The band gap of SrB6 is around 1.0 eV. What is the band gap of Rh2Sr? It has none, as it is a metal. Sr2ScO3CuS and Sr0.98Ba0.02SnO3 have band gaps of 3.17 and 3.97 eV, respectively. It takes 2.08 eV to lift an electron across the band gap of Ag2SrSiS4. Sr2ZnGe2OS6 has a band gap of 3.3 eV. What is the band gap of SrC6? It has none, as it is a metal. Sr(ZnN)2 (E_g = 1.6 eV) is a semiconductor. For Sr2WO5, E_g = 4.0 eV. Sr2V2O7 is a semiconductor whose band gap is around 2.97 eV.